The band gap is 1.85 eV for EuH2, 1.79 eV for EuErCuSe3, 1.7 eV for Eu3S4 and 1.12 eV for EuO.